Band gap
- Cs₂Nb₄O₁₁: 3.7 eV
- cesium europium tribromide (CsEuBr₃): 2.9 eV
- Cs₃Cu₂I₅: 3.8 eV
- Cs₃ZnI₅: 4.33 eV
- CsZnGdTe₃: 2.12 eV
- Cs2SnCl4.25Br1.75: 3.77 eV